UNi2Si2 is metallic, so its band gap is 0 eV.

UAl2 has no band gap: it is a metal.

The band gap of FeGeU is 0 eV, as it is metallic.

UPtGa has no band gap: it is a metal.